Cu3YSe3 possesses a band gap of about 0.88 eV.

BiSbYO4Cl exhibits a band gap of about 2.35 eV.

Y0.667Cu3Ti4O12 is a semiconductor. Its band gap is approximately 1.8 eV.

The accepted value for the band gap of Y2InSbO7 is about 2.62 eV.

The accepted value for the band gap of YAB (YAl3(BO3)4) is 7.5 eV.

The valence and conduction bands of yttrium titanium oxysulfide (Y2Ti2O5S2) are separated by 1.9 eV.

YMoB4 is a narrow-gap material with a band gap of 0.28 eV.

Yttrium scandium aluminium garnet has a band gap of 6.0 eV.

Y3Co is a metallic conductor, and has no band gap.

Consider Cu3YS3, which has a band gap of 1.78 eV.